Laboratory data

Na4FeO3 (Cc) was studied experimentally, and its unit cell equals a = 10.967 Å, b = 5.82 Å, c = 8.224 Å.

As measured, K7BaLu2B15O30 (R32, 296 K) is found to have a unit cell of a = 12.97 Å, c = 15.651 Å, 13.82 Å³ per atom.

BaMnPF (P4/nmm, powder) was studied experimentally, and its unit cell equals c = 9.504 Å.

KCrS2 (R-3m) was studied experimentally, and its unit cell equals a = 3.618 Å, c = 21.16 Å, 19.99 Å³ per atom.

As measured, La2HfZrO7 (Fd-3m, 99.8% dense) is found to have a unit cell of a = 10.786 Å.

Cd2P3Cl (C2/c) was studied experimentally, and its unit cell equals a = 7.969 Å, b = 8.984 Å, c = 7.554 Å.

CaGeO3 (P-1) was studied experimentally, and its unit cell equals a = 7.292 Å.

As measured, CaFe2As2 (Fmmm, orthorhombic, antiferromagnetic, 10 K) is found to have a unit cell of a = 5.506 Å, b = 5.45 Å, c = 11.664 Å.